Experiments find that ScSi2 (P6/mmm) has a unit cell of a = 3.66 Å, c = 3.87 Å, 14.97 Å³ per atom.